composition, source, value [mol%]
"TiAl2 (I41/amd, polycrystal, 1423 K): Solid solubility limit of Fe in TiAl2 at 1423 K (approximate)", measured, 2
"ZrO2 (P21/c, powder): Approximate greatest amount of Sn4+ taken into the monoclinic ZrO2 lattice, in mol% SnO2, in metastable products crystallised from amorphous co-precipitated precursors (not an equilibrium solubility)", measured, 25
"CdF2 (Fm-3m): Approximate solubility limit of indium fluoride in fluorite-type CdF2, that is, the largest share of Cd replaced by In3+ (charge compensated by interstitial fluoride) with the fluorite structure kept", measured, 15